Energy gap
- CsSnCl0.3Br2.7: 1.87 eV
- La₃Rh₄Sn₁₃: 0 eV